Reported measurements

In the laboratory, Nd2Zr2O7 (Fd-3m, powder, pyrochlore, calorimetric) shows a Debye temperature of 514 K.

In the laboratory, Fe81.3Ga18.7 (Im-3m, elastic) shows a Debye temperature of 386 K.

In the laboratory, Tl(NiSe)2 (I4/mmm, calorimetric) shows a Debye temperature of 175 K.

In the laboratory, Ta1.08Ru0.92 (P4/mmm, calorimetric) shows a Debye temperature of 320 K.

According to lab measurements, PtGe (Pnma, ceramic, orthorhombic MnP-type, calorimetric) has a Debye temperature of 274 K.

According to lab measurements, Ba(FeAs)2 (Fmmm, calorimetric) has a Debye temperature of 297 K.

In the laboratory, CaIrO3 (Cmcm, polycrystal, calorimetric) shows a Debye temperature of 433 K.

In the laboratory, Co2SiO4 (Pnma, elastic) shows a Debye temperature of 548 K.

According to lab measurements, PtSn4 (Ccce, orthorhombic PtSn4-type, calorimetric) has a Debye temperature of 210 K.

According to lab measurements, SrFe2As2 (I4/mmm, in the distorted spin-density-wave phase, from the low-temperature heat capacity, on a single crystal) has a Debye temperature of 245 K.

In the laboratory, BaPt2Bi2 (P21/m, powder, monoclinic BaAu2Sb2-type, calorimetric) shows a Debye temperature of 135 K.

According to lab measurements, ZnTiNi2Sb2 (F-43m, elastic) has a Debye temperature of 324 K.

In the laboratory, SrLa2Al2O7 (I4/mmm, polycrystal, 88.1% dense, elastic) shows a Debye temperature of 586 K.

According to lab measurements, Cu4Sn7S16 (R-3m, ceramic, 99% dense, rhombohedral, elastic, 300 K) has a Debye temperature of 300 K.

In the laboratory, NaBr (Fm-3m, elastic) shows a Debye temperature of 224.6 K.

According to lab measurements, La3S4 (I-43d, calorimetric) has a Debye temperature of 227 K.